| Crystal | $E_g$ (eV) |
|---|---|
| Ba₂SnSe₃F₂ | 2.49 |
| Ba₂SnS₃F₂ | 3.21 |
| Rb₂Sn₄S₉ | 2.56 |
| SnSe₂ | 1.0 |
| K₂Au₂SnS₄ | 2.78 |
| Sn₂S₃ | 1.1 |